Measured properties

[experimental] Cd3P2 (P42/nmc, 300 K): band gap = 0.53 eV
[experimental] InSe (R3m, modulated reflectance at room temperature): band gap = 1.22 eV
[experimental] LaVO3 (Pnma, film, optical absorption): band gap = 1.08 eV
[experimental] Ce3Sb4Au3 (I-43d, polycrystal, optical reflectivity): band gap = 0.07 eV
[experimental] CuInSe1.842Te0.158 (I-42d, chalcopyrite alloy, external quantum efficiency): band gap = 0.97 eV
[experimental] SrCdSiS4 (Ama2, powder, orthorhombic layered, UV-vis-NIR diffuse reflectance): band gap = 3.61 eV
[experimental] Al0.64In0.13Ga0.23N (P63mc, room-temperature ellipsometry, in the basal plane): band gap = 4.27 eV
[experimental] SnS (Pnma, orthorhombic (GeS-type, Pnma), optical absorption, 300 K): band gap = 1.09 eV
[experimental] ThNCl (P4/nmm, UV-vis diffuse reflectance): band gap = 3.79 eV
[experimental] NiO (R-3m, film, optical transmission): band gap = 3.69 eV
[experimental] Li0.95Zn0.05Ge1.95Ga0.05N3 (Cmc21, diffuse reflectance): band gap = 3.81 eV
[experimental] Sr2ZnTeO6 (C2/m, powder, diffuse reflectance, 298 K): band gap = 4.14 eV
[experimental] BiGdO3 (Fm-3m, powder, fluorite-type cubic, UV-Vis diffuse reflectance): band gap = 2.25 eV
[experimental] EuHgSnS4 (Ama2, UV-vis-NIR diffuse reflectance): band gap = 2.14 eV
[experimental] Ag3AsS3 (R3c, powder, proustite, diffuse reflectance spectroscopy): band gap = 1.85 eV
[experimental] Ba2CoO2Ag2Se2 (I4/mmm, optical): band gap = 1.49 eV